Na0.968Ca0.032Al0.968Mg0.032Si2O6 (C2/c) by measurement -> elastic constant C13 66 GPa